The valence and conduction bands of Ag2HgSnS4 are separated by 1.38 eV.

Hg0.316Cd0.684Se is characterized by a band gap of approximately 1.03 eV.